The band gap in MgWO4 amounts to 4.06 eV. CsZr0.5W1.5O6 is a wide-gap material. Its band gap is about 3.5 eV.